| Compound | $E_g$ (eV) |
|---|---|
| Ba₂ScTaO₆ | 4.66 |
| SrBi₂Nb₂O₉ | 3.43 |
| LiNb0.55Ta0.45O3 | 3.97 |
| Li₂O | 8.0 |
| Pb₂Ge(SeO₃)₄ | 4.1 |
| CsBa₂Nb₃O₁₀ | 3.25 |
| Sr₂SnO₄ | 4.6 |
| Nd₂O₃ | 4.6 |
| Y₃Al₅O₁₂ | 6.5 |
| Nb₂SnO₆ | 2.3 |